Table 5. Energy gap of some solids
Material	Eg (eV)
lanthanum copper oxytelluride	2.31
LaFS0.25Se0.75	2.28